Ir₃Si₅Y₂
Band gap: 0 eV

barium iridate (BaIrO₃)
Band gap: 0.15 eV

UIr
Band gap: 0 eV

UIr₂
Band gap: 0 eV